Reported measurements

Experiment gives Gd4Sb3 (I-43d, powder, 300 K) a formation enthalpy of -811.8 kJ/mol. Experiments find that BeSO4 (I-4, powder, 298.15 K) has a formation enthalpy of -1201 kJ/mol. Experiments find that NaNpCO5 (Pmn21, 298.15 K) has a formation enthalpy of -1886 kJ/mol. Experiments find that CoO (Fm-3m, 298 K) has a formation enthalpy of -237.7 kJ/mol. Experiment gives CaMoO4 (I41/a, 298.15 K) a formation enthalpy of -1545 kJ/mol. Experiment gives HfPt (Cmcm) a formation enthalpy of -226 kJ/mol. Experiments find that AlH3 (R-3c, powder) has a formation enthalpy of -9.899 kJ/mol. Experiments find that FeAg2SnS4 (I-42m, 298 K) has a formation enthalpy of -322.1 kJ/mol. Experiment gives In3Pd2 (P-3m1, 300 K) a formation enthalpy of -285 kJ/mol. Experiment gives SrCl2 (Fm-3m) a formation enthalpy of -833.9 kJ/mol. Experiments find that U3Si5.07 (P6/mmm, 298 K) has a formation enthalpy of -353 kJ/mol. Experiments find that CoHf (Pm-3m, 298 K) has a formation enthalpy of -85.6 kJ/mol.